In0.91Ga0.09As is a narrow-gap material whose forbidden gap is approximately 0.47 eV.

Consider AgHgAsS3, which has a forbidden gap of 1.9 eV.

AsPd2 is a metal ($E_g$ = 0 eV).

What is the forbidden gap of V3As? It has none, as it is a metal.

Titanium arsenide is a metal, with no forbidden gap.

LiAsSe2 is known to have a forbidden gap of 1.06 eV.